As measured, CaFe(SiO3)2 (C2/c, 293 K) is found to have an elastic constant C44 of 55 GPa.
As measured, N2 (P63/mmc, 63 K) is found to have an elastic constant C44 of 0.32 GPa.
As measured, C (Fd-3m, 295 K) is found to have an elastic constant C44 of 578 GPa.
As measured, Mg0.8Li0.1Sc0.1SiO3 (Pbcn, 295 K) is found to have an elastic constant C44 of 81 GPa.
Dy2Ti2O7 (Fd-3m, at room temperature, by resonant ultrasound spectroscopy, on a single crystal) was studied experimentally, and its elastic constant C44 equals 97 GPa.